| Material | Band gap (eV) |
|---|---|
| TaGe1.5Si0.5 | 0 |
| Bi12GeO20 | 3.25 |
| Sr2CoGe2S6O | 2.77 |
| Cu0.68Ga0.64Ge0.35S2 | 2.3 |
| cobalt orthogermanate (Co2GeO4) | 3.16 |
| Ba3GeS5 | 3.0 |
| CePt4Ge12 | 0 |
| Cu2GeS2.4Se0.6 | 1.57 |
| Ge10Ir4Y5 | 0 |
| Ca3GeO | 0.8 |